CsTl0.84Cl3 is characterized by a bandgap of about 2.5 eV. Tl2S has a 1.2 eV bandgap.